ScPd₂Sn is a metal, with no band gap.

ScV0.2P0.8O4 possesses a band gap of 4.18 eV.

For Os₂Sc, the band gap is zero.

Co₂Sc has no band gap: it is a metal.

Consider ScCuS₂, which has a band gap of 2.05 eV.

Take the band gap of Sc₂O₃ to be about 6.0 eV.

Sc₃NiC₄ has a band gap of 0 eV. It is a metal.

Sc₆RhTe₂ is a metallic conductor, and has no band gap.

Sr₃Sc₂Ag₂Se₂O₅ is a semiconductor whose band gap is approximately 2.4 eV.

ScAs is a metal (Eg = 0 eV).